Some typical values of the band gap are 0 eV for NdCoAsO and 4.93 eV for GdNbO4.